Values from experiment

Experiment gives LiGaO2 (Pna21, an activation energy that may include making the defects, for Li) a migration barrier of 1.2 eV.